Another example is manganese gallium sulfide (MnGa₂S₄), with an energy gap of about 3.47 eV.

CuGaSe0.75Te1.25 has a 1.44 eV energy gap.

In0.14Ga0.86Sb exhibits an energy gap of around 0.55 eV.

The energy gap of PdGa₅ is 0 eV, as it is metallic.